CsHgSbSe3 exhibits a forbidden gap of approximately 1.65 eV. Ag8SnSe6 has a forbidden gap of approximately 0.82 eV. Take the forbidden gap of Na4MgGe2Se6 to be approximately 2.53 eV. AgAlSnSe4 is a semiconductor with a forbidden gap of approximately 1.85 eV.